Measured properties

[measured] CdSe (F-43m): Frequency of the CdTe-like transverse optical phonon, the lower of the two TO modes, in zinc-blende CdSe0.32Te0.68 (68% of the Se replaced by Te): value = 140 cm-1
[measured] TiO2 (P42/mnm): Position of the lower-energy of two sub-gap infrared absorption bands (about 0.4 eV) from small polarons in rutile made n-type by Nb doping; hydrogen doping gives the same band: value = 3100 cm-1
[measured] MgSiO3 (Pnma, polycrystal): Crystal-field splitting of the 3d levels of Fe2+ on the Mg site of Mg0.94Fe0.06SiO3 perovskite, from its absorption bands with the ground-state splitting taken as 500 cm-1: value = 6835 cm-1
[measured] GaSb (F-43m, film, 300 K): frequency of the Bi-induced Raman peak assigned to Ga-Bi vibrations (unresolved LO and TO), with 5.8 to 10.6% of Sb replaced by Bi: value = 185 cm-1
[measured] PbI2 (P-3m1): Approximate frequency of the A1g Raman mode (out-of-plane iodine vibration) in bulk PbI2, the thick end of a thickness series; reported as about the same as in two-layer and nine-layer sheets: value = 96 cm-1
[measured] HgTe (F-43m, 300 K): Frequency (not a shift) of the strongest component of the HgTe-like TO phonon band in Hg1-xCdxTe with x = 0.40, at 300 K: value = 130 cm-1
[measured] TaTe4 (P4/mcc, 295 K): Frequency of the lower A1g Raman mode (Te motion) with all Ta replaced by Nb (x = 1 in Ta1-xNbxTe4), slightly up from 136.0 cm-1 in TaTe4 (x = 0), at room temperature: value = 137.4 cm-1
[measured] SiO2 (P3221): Approximate frequency of the upper of two Si-O-Ge antisymmetric stretching infrared bands that appear when Ge replaces Si in alpha-quartz; it does not shift with Ge fraction over the crystals studied (x below 0.14): value = 1010 cm-1
[measured] ZrS3 (P21/m): Raman wavenumber of the Bg(4) mode in unalloyed ZrS3 (x = 0); it falls on replacing Zr by Ti, to 230 cm-1 in Zr0.2Ti0.8S3: value = 245 cm-1
[measured] Cd(GaO2)2 (Fd-3m, powder, 295 K): Photon energy of the photoluminescence excitation maximum of the host's self-activated emission with 80% of the Cd in CdGa2O4 replaced by Zn, up from 30,581 cm-1 without Zn (an excitation peak that follows the gap, not an absorption edge): value = 39032 cm-1
[measured] CdTe (F-43m, film, 300 K): Frequency of the ZnTe-like longitudinal optical (LO) phonon in Cd1-xZnxTe at x = 0.68, up from 177 cm-1 at x = 0.06: value = 197 cm-1
[measured] Ga2O3 (R-3c, film): Frequency of the upper A2u infrared TO phonon of corundum Ga2O3 with 18% of Ga replaced by Al; up from 547.1 cm-1 with no Al, towards 582.4 cm-1 in Al2O3. Printed as 552.(6); the uncertain last digit is left off: value = 552 cm-1